Table 9. Band gap of some solids
Material	E_g (eV)
YAB	7.5
LiAlB14	1.82
LaBS3	3.18
silicon triboride	2.0
B2LuOs	0
Mn5SiB2	0